Experimental results

Q: What refractive index has been measured for PbCrO4 (P21/c, at 671 nm, greatest principal value)?
A: 2.66.

Task: give the experimental result for Ca0.405Sr0.336Ba0.259F2 (Fm-3m, at 633 nm).
Answer: refractive index 1.4497

Task: give the experimental result for LiTaO3 (R3c, at 600 nm, along c).
Answer: refractive index 2.1878

Q: What refractive index has been measured for Na3Li3Al2F12 (Ia-3d, at 589 nm)?
A: 1.339.

Task: give the experimental result for SrB2O4 (Pbcn, powder, at 589 nm, middle principal value).
Answer: refractive index 1.65

Task: give the experimental result for Sc0.98Y0.02PO4 (I41/amd, at 589 nm, in the basal plane).
Answer: refractive index 1.79

Q: What refractive index has been measured for Hg2Cl2 (I4/mmm, at 10600 nm, along c)?
A: 2.45.

Q: What refractive index has been measured for CaMg(CO3)2 (R-3, at 589 nm, in the basal plane)?
A: 1.6801.

Task: give the experimental result for MgF2 (P42/mnm, at 1083 nm, along c, 293 K).
Answer: refractive index 1.3846

Task: give the experimental result for Na2.99Ca0.01Sr0.01Ce1.11La0.62Nd0.22Pr0.07C4O12F1.17 (P63/mmc, at 589 nm, in the basal plane).
Answer: refractive index 1.728

Task: give the experimental result for BaGe4O9 (P321, at 589 nm, along c).
Answer: refractive index 1.783

Q: What refractive index has been measured for Ba2Si3O8 (P21/c, powder, at 589 nm, middle principal value)?
A: 1.625.

Q: What refractive index has been measured for KY(WO4)2 (C2/c, at 1060 nm, middle principal value)?
A: 2.011.

Q: What refractive index has been measured for ZnGeP2 (I-42d, at 10500 nm, along c)?
A: 3.1137.

Q: What refractive index has been measured for Al0.419Ga0.581N (P63mc, at 632.8 nm, wurtzite (hexagonal), in the basal plane)?
A: 2.243.

Task: give the experimental result for NaNO3 (R-3c, at 589 nm, along c).
Answer: refractive index 1.336

Task: give the experimental result for Hg2Br2 (I4/mmm, at 10600 nm, in the basal plane).
Answer: refractive index 2.03

Task: give the experimental result for NaCl (Fm-3m, at 600 nm).
Answer: refractive index 1.5434

Task: give the experimental result for PbWO4 (I41/a, at 589 nm, in the basal plane).
Answer: refractive index 2.27

Q: What refractive index has been measured for CaSiSnO5 (C2/c, at 589 nm, middle principal value)?
A: 1.783.

Q: What refractive index has been measured for MgWO4 (P2/c, at 633 nm, greatest principal value)?
A: 2.2027.

Q: What refractive index has been measured for NaCl (Fm-3m, powder, at 589 nm)?
A: 1.542.

Q: What refractive index has been measured for Al2SiO4.09F1.91H0.09 (Pnma, at 589 nm, middle principal value)?
A: 1.6137.

Task: give the experimental result for SiO2 (P3221, at 589 nm, along c).
Answer: refractive index 1.553